Values from experiment

compound	value (measured) [K]
Ba2Mn2Se2OF2 (I4/mmm, powder): Néel temperature: transition from the paramagnetic state to long-range antiferromagnetic order of the Mn spins on cooling (spin arrangement not determined)	100
La2Co2Se2O3 (I4/mmm): Néel temperature of La2Co2O3Se2, below which the Co spins take on long-range antiferromagnetic order	220
BaC2 (I4/mmm, powder): Temperature below which tetragonal I4/mmm BaC2 transforms to the monoclinic C2/c phase on cooling at ambient pressure (an upper limit for the transition); C2/c is the low-temperature phase	170
Cr (Im-3m, polycrystal): Néel temperature (commensurate antiferromagnetic order) of bcc Cr with 10.2 at.% Fe, down from 311 K in pure Cr	153
HfFeGe (P-62m, powder): Upper bound on any magnetic ordering temperature, not a transition: HfFeGe is a Pauli paramagnet with an almost temperature-independent susceptibility, showing no ferromagnetic or antiferromagnetic order from 300 K down to this temperature, the lowest measured	3
Y2V2O7 (Fd-3m, polycrystal): Ferromagnetic Curie temperature of the pyrochlore solid solution Y2VMoO7, in which Mo replaces half of the V atoms (Mo on the V site, not the Y site)	55
Mn3Pt (Pm-3m, powder): Néel temperature (±10 K, collinear antiferromagnet to paramagnet) of undoped Mn3Pt, the Fe-free reference for the Fe-substituted alloys	475
In (I4/mmm, polycrystal): superconducting transition temperature of In with 2.524 at.% Sn (pure In: 3.40 K)	3.59
Mg(MnSn)6 (P6/mmm, polycrystal): Ferromagnetic Curie temperature of MgMn6Ge6, that is MgMn6Sn6 with all Sn replaced by Ge (x = 1); easy-plane ferromagnet just below it	350
CoSi (P213): Spin-glass freezing temperature (no long-range magnetic order) of B20 Co0.5Mn0.5Si, that is CoSi with 50% of the Co replaced by Mn, from the AC susceptibility peak at 10 Hz; pure CoSi is diamagnetic	9.65
CuSiO3 (Pmma): Drop in the spin-Peierls transition temperature of CuSi1-xGexO3 on going from x = 1 (CuGeO3) to x = 0.9981 (0.19% Si on the Ge site); positive means the Si-containing crystal dimerises at a lower temperature	1
LaCrSb3 (Pbcm): Ferromagnetic Curie temperature of single-crystal LaCrSb3 with V on 13% of the Cr sites (133 K without V)	82
CuGeO3 (Pmma): Néel temperature of the antiferromagnetic order induced by replacing 0.85% of the Cu with Ni (undoped CuGeO3 has no Néel order)	0.6
CuGeO3 (Pmma): Néel temperature of the antiferromagnetic order induced by replacing 2% of the Cu with Ni (undoped CuGeO3 has no Néel order)	2
UAsS (P4/nmm, (001) face): Kondo temperature (±5 K) below which uranium moments are screened at the cleaved, U-terminated (001) surface of UAsS, from the thermal broadening of a zero-bias tunnelling resonance. The resonance is absent on the As-terminated surface, and the bulk stays ferromagnetic (Curie temperature 126 K)	52
MgB2 (P6/mmm, polycrystal): Approximate fall of the superconducting transition temperature when 5% of Mg (nominal) is replaced by Zn, relative to an undoped Mg-deficient sample (positive = lower Tc)	0.5
CeIn5Rh (P4/mmm): Néel temperature of the incommensurate helical antiferromagnetic order with 23% of Rh replaced by Co (3.8 K undoped)	3.8
MgB2 (P6/mmm, polycrystal): Superconducting transition temperature of MgB2 with 3% of the Mg replaced by Cr, down from 38.2 K in undoped MgB2 made the same way	35.1
MnSO4 (Cmcm, powder): Néel temperature of MnSO4, below which the paramagnet orders antiferromagnetically (the low-temperature order is a cycloidal cone spiral)	11.5
Lu(FeO2)2 (R-3m): Weiss temperature from a Curie-Weiss fit to the paramagnetic susceptibility between 450 and 750 K, field along c; the negative sign means that the Fe-Fe exchange is mainly antiferromagnetic	-307
MnSi (P213): Helimagnetic ordering temperature under a hydrostatic pressure of 6.6 kbar (29.07 K at ambient pressure)	19.6
SnO2 (P42/mnm, polycrystal): Critical temperature of the miscibility gap of rutile Sn1-xTixO2 (x near 0.5), below which it unmixes into Sn-rich and Ti-rich rutile phases; from a regular-solution fit to measured solubility limits	1700
FeRh (Pm-3m, film, 8.1 nm, (001) face): Temperature of the first-order transition between the ferromagnetic (above) and antiferromagnetic (below) phases in an 8.1 nm uncapped (001) FeRh film on MgO, on cooling in 0.1 T (bulk is about 370 K)	302
Fe3Si (Fm-3m): Approximate re-entrant ordering temperature, below which the ferromagnet's moments become canted, in Fe3-xMnxSi with x = 1 Mn in place of Fe	70